| Crystal | Eg (eV) |
|---|---|
| TlMo₆Se₈ | 0 |
| Se0.5Te0.5 | 0.75 |
| Hg0.316Cd0.684Se | 1.03 |
| Cd₄GeSe₆ | 1.77 |